Table 9. Band gap of some solids
Material	Eg (eV)
IrSiZr	0
zirconium nickel tin	0.46
EuZrS3	1.09
BaZr0.999Bi0.001O3	4.9
Zr3Bi	0
Zr5Ge3	0